| Crystal | Forbidden gap (eV) |
|---|---|
| La₄InSbS₉ | 2.07 |
| K₂BaP₂S₆ | 4.1 |
| RbEuAsS₃ | 2.0 |
| Cd₂GaAgS₄ | 2.28 |